Table 8. Band gap of some solids
Material	E_g (eV)
AgCrO₂	1.68
AgF₂	2.2
AgInSe₂	1.23
Li0.5Ag0.5GaSe2	2.2
AgBi(PS₃)₂	1.7
Ag0.5In0.5ZnS2	1.95